Bi12TiO20's gap is 3.1 eV.

Samarium orthoferrite exhibits a gap of around 2.06 eV.

Consider silver chromium dioxide, which has a gap of around 1.68 eV.

With a gap of 5.7 eV, gadolinium gallium garnet is an insulator.

PbSbO2Br has a 2.67 eV gap.

For LiAg3(RuO3)2, the gap is 0.1 eV.